Consider FeC2(SN)2, which has a band gap of 3.2 eV.

Another example is Lu0.5Sc0.5FeO3, with a band gap of approximately 1.75 eV.

CaFeOS is a semiconductor. Its band gap is around 1.43 eV.

BaFe1.79Se3 is a narrow-gap material whose band gap is about 0.3 eV.

TlFeSe2 has a wider band gap (0.68 eV) than FeNiSb6 (0.16 eV).

KFeS2 is a narrow-gap material whose band gap is around 0.35 eV.

FeAsSe is a semiconductor whose band gap is approximately 0.6 eV.

What is the band gap of Bi2Fe4O9? It is 2.1 eV.

The valence and conduction bands of EuCu3Fe4O12 are separated by 0.12 eV.